Table 7. Forbidden gap of some solids
Material	$E_g$ (eV)
TaIrSn	2.4
Cu4SnS4	0.92
Pd2Sn	0
Cu3Sn	0